The energy gap is 0 eV for Nb2CCl2, 2.63 eV for Hg3Te2Cl2, 2.95 eV for Cs3Sb0.26Bi1.74Cl9 and 5.72 eV for dysprosium oxychloride (DyOCl).